Some typical values of the bandgap are 3.2 eV for NbO2F and 2.09 eV for ZnV2O6.